| Material | $E_g$ (eV) |
|---|---|
| TlSbSe2 | 0.82 |
| TlBr | 2.68 |
| Tl2SnHgSe4 | 1.26 |
| Tl2O3 | 1.4 |
| CdTl2SnSe4 | 1.39 |
| Tl2S | 1.2 |
| Tl2CdGeSe4 | 1.71 |
| Tl6SI4 | 2.04 |
| K8Na3Tl13 | 0 |
| TlI | 2.8 |